Laboratory data

[experimental] InCuS2 (I-42d): Approximate fraction of Cu replaced by Ag in CuInS2 at which the linear thermal expansion along c changes sign: positive on the Cu-rich side, negative on the Ag-rich side, while the in-plane expansion stays positive (dilatometry, compositions in steps of 0.2): value = 0.5 Ag fraction x